composition	elastic constant C11 (measured) [GPa]
ZnSe (F-43m, 295 K)	85.9
GaSe (P-6m2, 295 K)	103
Ti0.615V0.385 (Im-3m, 298 K)	149
PbTe (Fm-3m, 303.2 K)	108
InAs (F-43m)	83.29
LiI (Fm-3m, 300 K)	28.5
CeB6 (Pm-3m)	473
Zr (P63/mmc)	143.4
CeO2 (Fm-3m)	403
InAs (F-43m)	83
Y3Fe5O12 (Ia-3d, 298 K)	268
V (Im-3m, 300 K)	228
MgO (Fm-3m, 300 K)	297.8
As (R-3m)	130.2
SrBrF (P4/nmm)	88.7
LiF (Fm-3m, 300 K)	108.6
Mo (Im-3m, 298 K)	464.8
Al1.08Pt2.92 (Pm-3m, 300 K)	336
Ca2MgSi2O7 (P-421m, 295 K)	175
SiO2 (P3221, 303 K)	86.76
KRbCl2 (Fm-3m, 300 K)	40
KI (Fm-3m)	27.1
GaSb (F-43m, 298 K)	88.39
Se (P3121)	19.8